The valence and conduction bands of Bi2Te1.6S1.4 are separated by 0.2 eV. CdSnSBr₂ is a semiconductor with a gap of about 2.72 eV. Consider Cu2ZnSnS1.84Se2.16, which has a gap of 1.27 eV. CuGaS0.5Se1.5 is a semiconductor with a gap of about 1.87 eV. CoC₂(SN)₂ has a gap of about 3.2 eV. Take the gap of CdEr₂S₄ to be 1.8 eV. Consider SmSF, which has a gap of 2.53 eV. RbEr₂AsS₇ is characterized by a gap of approximately 2.42 eV. Rb₆Ta₄S₂₅ is a semiconductor with a gap of 2.35 eV. For RbCu₂VS₄, the gap is 1.45 eV.